Sr2GeSe4 and CsCdDySe3 have band gaps of 2.0 and 2.57 eV, respectively.